The accepted value for the band gap of CsSc(SeO3)2 is around 5.2 eV.

Another example is ScV0.2P0.8O4, with a band gap of about 4.18 eV.

The band gap of ScPd2Sn is 0 eV, as it is metallic.

The accepted value for the band gap of Cu3ScS3 is 1.86 eV.